Cr2Ge2Te6 is known to have a band gap of approximately 0.6 eV.

It takes approximately 1.4 eV to lift an electron across the band gap of mercury thiochromite (HgCr2S4).

The accepted value for the band gap of chromium trichloride is around 3.0 eV.

What is the band gap of copper thiochromite (CuCr2S4)? It has none, as it is a metal.

For CrAsRh, the band gap is zero.

Cr3B4 has no band gap: it is a metal.